compound & method & unit cell \\
\hline
Dy2CoSi2 (C2/m) & experiment & a = 10.39 Å, b = 4.13 Å, c = 9.97 Å \\
Cd2SnO4 (Pbam) & experiment & a = 5.55 Å, b = 9.89 Å, c = 3.19 Å, 12.5 Å³ per atom \\
HoSF (P63/mmc, powder) & experiment & a = 4.04 Å, c = 16.5 Å \\
C10H5ClF2N2OS (P-1, 296 K) & experiment & 12.4 Å³ per atom \\
V2AlC (P63/mmc) & experiment & a = 2.91 Å, c = 13.1 Å \\
C2H6Cl5TaTe (Cmc21, 100 K) & experiment & c = 10.75 Å \\
CaMn4Si5O15 (P-1) & experiment & 11.7 Å³ per atom \\
K3NdSi6O15 (Pbam) & experiment & a = 14.98 Å, b = 16.01 Å, c = 7.28 Å, 17.5 Å³ per atom \\
Sb0.33Bi0.67SI (Pnma, 300 K) & experiment & a = 8.52 Å, b = 4.15 Å, c = 10.25 Å \\
CoNiH24S2O20 (C2/c) & experiment & 9.0 Å³ per atom \\
BaLaMnO4 (I4/mmm) & experiment & a = 3.9 Å, c = 13.27 Å \\
Na0.71Mg2.05Al4.62Si1.16Fe0.26O12 (P63/m, hexagonal NAL, 300 K) & experiment & a = 8.76 Å, c = 2.78 Å \\
SnSe1.96Cl0.04 (P-3m1, doped, hexagonal layered) & experiment & a = 3.81 Å, c = 6.13 Å \\
Ba3YbRu2O9 (P63/mmc) & experiment & a = 5.86 Å, c = 14.43 Å, 14.3 Å³ per atom \\
NiAs2 (Pbca) & experiment & a = 5.77 Å, b = 5.84 Å, c = 11.42 Å, 16.0 Å³ per atom \\
Co2TiGe (Fm-3m, L2_1 Heusler, 300 K) & experiment & a = 5.82 Å \\
SrTiP2O8 (C2/c, 293 K) & experiment & 12.9 Å³ per atom \\
In4Cu3AgTe8 (I-42d) & experiment & a = 6.24 Å, c = 12.5 Å \\
KrF2 (I4/mmm, 148 K) & experiment & a = 4.18 Å, c = 6.49 Å \\
Ag4Au (Fm-3m) & experiment & a = 4.08 Å \\
UVC2 (Pnma) & experiment & a = 5.52 Å, b = 3.25 Å, c = 10.71 Å \\
SmRhIn2 (Cmcm, polycrystal) & experiment & a = 4.38 Å \\
NaInBr4 (P212121) & experiment & a = 6.76 Å, b = 10.51 Å, c = 11.08 Å, 32.8 Å³ per atom \\
SrB2Rh2 (Fddd) & experiment & a = 5.99 Å, b = 9.4 Å, c = 10.67 Å, 15.0 Å³ per atom \\
Hf3Pd4P3 (Pnma) & experiment & a = 16.34 Å \\
Cs2ZnAgC5S5N5 (Pmn21, 293 K) & experiment & a = 10.9 Å, b = 5.88 Å, c = 13.38 Å, 22.5 Å³ per atom \\
Sr2MnMoO6 (P21/c, powder, 295 K) & experiment & a = 5.67 Å, b = 5.65 Å \\
BaSi6N8O (Imm2) & experiment & a = 8.11 Å, b = 9.68 Å, c = 4.84 Å \\
K2AlSO4F3 (Pbcn) & experiment & a = 10.81 Å, b = 8.34 Å, c = 6.82 Å, 14.0 Å³ per atom \\
C4H3Br2HgN2 (Cmcm, 296 K) & experiment & a = 14.24 Å, b = 16.6 Å, c = 6.37 Å, 15.7 Å³ per atom \\
LiTaGeO5 (P21/c, 173 K) & experiment & 12.5 Å³ per atom \\
CoPH8C3N3O7 (P21/c, 293 K) & experiment & 10.6 Å³ per atom \\